- CsLiSO4 (Pnma): unit cell (experimental) a = 8.809 Å, b = 5.449 Å, c = 9.444 Å, 16.19 Å³ per atom